Band gap
- CeRu2Ge2: 0 eV
- SrNi2Ge2: 0 eV
- Li2GeTeO6: 4.65 eV
- Cu0.735Ga0.71Ge0.285S2: 2.11 eV
- GeI2: 2.59 eV
- TaGe2: 0 eV
- AlGe2: 0 eV
- Ag2GeO3: 1.8 eV
- Hf5Ge3: 0 eV
- Li2PbGeS4: 2.41 eV